Experimental results

formula & method & value [MHz] \\
\hline
InNi (P6/mmm, 295 K): Nuclear quadrupole interaction frequency e2Qq/h (magnitude, a measure of the local electric field gradient) at trace 111Cd probe atoms in NiIn at room temperature: the higher of the two frequencies seen, from two distinct probe sites that the abstract doesn't assign to crystallographic positions & experiment & 337 \\